| Compound | Bandgap (eV) |
|---|---|
| NaSbO3 | 3.6 |
| Na0.35K0.65AsSe2 | 2.01 |
| NaSbTe2 | 0.47 |
| NaInS0.5Se1.5 | 2.48 |
| Na2ZnSn2S6 | 2.71 |
| NaLa(WO4)2 | 4.07 |
| Na2SrSiS4 | 3.87 |
| Rb3Na(MoO4)2 | 4.84 |
| NaNbO3 | 3.4 |
| Na3BiO4 | 2.61 |